BAs (F-43m, 295 K) was studied experimentally, and its thermal conductivity of the isotopically enriched crystal equals 1260 W/(m K).
As measured, GaN (P63mc, along c, 300 K) is found to have a thermal conductivity of the isotopically enriched crystal of 246 W/(m K).